The bandgap is 3.47 eV for Na₆ZnS₄ and 2.47 eV for CsInSn₂S₆.